Another example is Ce₂S₃, with a bandgap of 2.0 eV. What is the bandgap of Ce₂Zn₁₇? It has none, as it is a metal. The valence and conduction bands of Ce₆Si₄S₁₇ are separated by around 2.56 eV. CeRhSi₃ is metallic, so its bandgap is 0 eV. For Ce₄Se₃O₄, Eg = 1.69 eV. The bandgap of CePt₂Sn₂ is 0 eV, as it is metallic.